Experimental results

compound, source, value [A]
"AlN (P63mc, film, 295 K): Cr-N nearest-neighbour bond length (approximate) of Cr on the Al site in wurtzite AlN at room temperature, nearly isotropic and with no clear dependence on Cr content up to 12%", lab-measured, 1.98
"CaF2 (Fm-3m): Mean Er-F first-shell bond length in bulk Er-doped CaF2, where Er3+ on Ca sites clusters with interstitial F (9 F neighbours; Er amount not stated)", lab-measured, 2.35
"ZnS (F-43m, (110) face): Relaxation of the clean (110) surface of a thick zinc-blende ZnS crystal: displacement of the first-layer S atoms from their bulk positions along the surface normal, 0.08 A outward (positive means toward the vacuum)", lab-measured, 0.08
"Al2O3 (R-3c): Displacement along the c axis of implanted Er from the free (normally empty) octahedral site of sapphire, for the 70% of Er ions found near that site (0.01 at% Er, room-temperature implantation)", lab-measured, 0.8
"TaAlO4 (C2/m): Lattice constant a of the orthorhombic Pbcn polymorph of AlTaO4 (alumotantite, 4 formula units per cell); the value for the Pbcn phase itself, not a difference from C2/m", lab-measured, 4.473
"Sb (R-3m, powder, 295 K): Lattice constant a (hexagonal axes) under a hydrostatic pressure of 2.22 GPa; the value itself, not a change", lab-measured, 4.2687
"WO3 (P21/c): Measured lattice constant a of the tetragonal P4/ncc phase of WO3, at high temperature (the phase exists at about 800-900 degC)", lab-measured, 5.27
"CaSiO3 (P-1): Mean (Si,Ge)-O bond length at tetrahedral site T2 (15.4% Ge on that site) in wollastonite with 25% of all Si replaced by Ge; an average over Si and Ge", lab-measured, 1.637
"Fe (Fm-3m, film, (110) face): Outermost (110) interlayer spacing of an fcc Fe film held in slight biaxial tension in the (110) plane by pseudomorphic growth on Cu(110) (misfit under about +1%), contracted from 1.27 A inside the film; approximate, because the film is faceted", lab-measured, 1.17
"In2O3 (Ia-3, powder): Mean nearest In-In distance (second shell around In) in bixbyite In2O3 doped with fluorine at F:In = 9.2 at.%, down from 3.355 A in the undoped powder made the same way. The F is thought to be partly on O sites and partly interstitial", lab-measured, 3.325
"ZnGeN2 (Pna21, film): Ge-N nearest-neighbour bond length with about one Ge in three replaced by Sn (Ge:Sn = 2:1), uncertainty 0.09 A; unchanged within error from 1.86 A (uncertainty 0.03 A) in Sn-free ZnGeN2", lab-measured, 1.88
"Ba2MnWO6 (Fm-3m, powder, 295 K): Mean Mn–(O/N) bond length, averaged over the disordered anion site, with N replacing 1.58 of the 6 O atoms per formula unit; unchanged within error from the Mn–O bond of 2.179 Å in undoped Ba2MnWO6", lab-measured, 2.175
"Bi2TeSe2 (R-3m, powder): Lattice constant c (hexagonal axes) of rhombohedral Bi2Se2Te compressed to 3.4 GPa", lab-measured, 28.308
"TiO2 (Pbca, 298 K): Mean nearest-neighbour Ti-Ti distance of TiO2 in the anatase structure at room temperature (the distance itself, not a difference), longer than the 3.024 A of brookite (Pbca)", lab-measured, 3.039
"Co2Si (Pnma, polycrystal): Metal-metal bond length in the chains running along a, with half of the Co replaced by Fe (FeCoSi, chain site assigned to Fe); it is 2.49 A in undoped Co2Si", lab-measured, 2.5
"RuO2 (P42/mnm, powder): Length of the two shorter Co–O bonds around Co on the Ru site of rutile RuO2 with 20% of the Ru replaced by Co (±0.02 Å, reported not to vary from 5 to 20% Co); the matching Ru–O bond of undoped RuO2 is given as 1.93 Å", lab-measured, 1.87
"CoTe2 (Pnnm, powder): Lattice constant c (one-layer repeat) of CoTe2 in the octahedral 1T structure (CdI2 type, P-3m1), formed from the Pnnm marcasite phase by prolonged milling; absolute value, not a difference", lab-measured, 5.4197
"BaSr(RuO3)2 (P4/mmm, film, 16 nm): Out-of-plane pseudocubic lattice parameter (one perovskite cell) of a Sr0.5Ba0.5RuO3 film under in-plane biaxial compression, with the in-plane lattice clamped to SrTiO3(001) at 3.905 A; room temperature, elongated along the film normal", lab-measured, 4.025
"GaAs (F-43m, film): Ga-As nearest-neighbour bond length in GaAs with half of the As replaced by Sb (single-phase GaAs0.5Sb0.5), stretched from 2.447 A in pure GaAs", lab-measured, 2.469
"TaSe2 (P63/mmc, 3-layer polytype, powder, 3 K): Lattice constant c (three layers, hexagonal axes) of TaSe2 after the change from 2H to trigonal prismatic 3R (R3m), at 3 K (absolute value; the layer spacing is larger than in 2H, which has c = 12.6524 A for two layers in the same study)", lab-measured, 19.121
"LiNbO3 (R3c, powder): Mean Fe-O bond length of mostly Fe2+ on the Li site in reduced LiNbO3 with 1 mol% Fe (the mean Li-O bond in the undoped crystal is about 2.16 A)", lab-measured, 2.12
"InN (P63mc, film): Mean In-In second-neighbour distance with 39.9% of the In in InN replaced by Ga (uncertainty 0.01 A; 3.52 A in pure InN)", lab-measured, 3.43
"CaMoO4 (I41/a): Lattice constant a of scheelite CaMoO4 under a hydrostatic pressure of 5.71 GPa, down from 5.222 A at ambient pressure", lab-measured, 5.1286
FeSe2 (Pnnm): Lattice constant b (Pnnm) under 8.1 GPa at room temperature (5.787 A at ambient pressure), lab-measured, 5.667